ZrSi is metallic, so its energy gap is 0 eV. $E_g$(Bi₂Zr₂O₇) = 2.27 eV. With an energy gap of 0.5 eV, ZrGeTe₄ is a semiconductor. The energy gap of Ga₃Zr is 0 eV, as it is metallic. The energy gap of ZrS₂ is around 1.68 eV. For ZrB₁₂, the energy gap is zero. How wide is the energy gap in RbCuZrS₃? It's approximately 1.44 eV. How wide is the energy gap in Ag₂ZrF₂(SeO₃)₂? It's around 3.12 eV. For Zr, the energy gap is zero. The energy gap of ZrRuP is 0 eV, as it is metallic.